Table 4. Band gap of some solids
Material	E_g (eV)
Cu2BaSnS4	1.95
CuIn0.88Ga0.12Se2	1.02
Cu2CeSe3	0.22
CsCu2Br3	3.89